The band gap of SrNi2P2 is 0 eV, as it is metallic. Ni is a metallic conductor, and has no band gap. Ni3B has a band gap of 0 eV. It is a metal. Cu0.9Ni0.1 has no band gap: it is a metal. For LuNi2B2C, the band gap is zero. Take the band gap of Ni3(PO4)2 to be 4.74 eV.